ErNi0.96Sb exhibits a forbidden gap of around 0.1 eV.

For U3Ni3Sb4, the forbidden gap is 0.27 eV.

E_g(NiF2) = 9.0 eV.

For Ni2Si, the forbidden gap is zero.